The bandgap is 0 eV for Ge2Ir2La, 2.4 eV for TiIrSb, 0 eV for Ge5Ir3Y2 and 1.2 eV for IrSi3As3.